KPbBiSe3 has an energy gap of 0.58 eV.

The energy gap is 0.33 eV in Bi2Te2.1Se0.9, against 0.1 eV in U3Bi4Ni3.

Take the energy gap of Bi2MoO6 to be around 2.7 eV.

PtBiSe is a metallic conductor, and has no energy gap.

Bismuth disulfide is characterized by an energy gap of 1.1 eV.

The conduction band of Bi4Cl3IO4 lies around 2.24 eV above its valence band.

For YbV2BiO8, the energy gap is 2.6 eV.

Going from BiGdO3 to Bi3O4Cl, the energy gap rises from 2.25 eV to 2.8 eV.